MoWC2 is metallic, so its band gap is 0 eV.

What is the band gap of W2Zr? It has none, as it is a metal.

WO2Cl2 is known to have a band gap of around 2.8 eV.

AgIn(WO4)2 possesses a band gap of approximately 3.12 eV.

As3W2 is a metal, with no band gap.

The band gap of Ag2WO4 is about 3.21 eV.

For Ba2CaWO6, Eg = 3.6 eV.

SnWO4 (α) is known to have a band gap of 1.7 eV.

BiYWO6 has a band gap of 2.71 eV.

V3Re7 has a band gap of 0 eV. It is a metal.